For KEuSiS4, the band gap is 1.72 eV. The conduction band of Eu3Ag2Ge2Se8 lies approximately 2.0 eV above its valence band. Europium monoselenide (EuSe) is a semiconductor with a band gap of 1.8 eV. K2EuSiSe5 has a band gap of 2.0 eV.